Experimental results

formula, source, value [at.% Cr]
"Ir (Fm-3m, polycrystal): Solubility limit of Cr in fcc Ir: the greatest Cr content at which the alloy stays single-phase fcc before an hcp phase appears, nearly independent of annealing temperature", measured, 28